Measured properties

formula & method & unit cell \\
\hline
V2Co(PO5)2 (P21/c) & experiment & a = 6.31 Å, b = 7.273 Å, c = 7.432 Å \\
C6H4O2NBr (Pna21, 200 K) & experiment & a = 21.399 Å, b = 5.931 Å, c = 5.292 Å, 11.99 Å³ per atom \\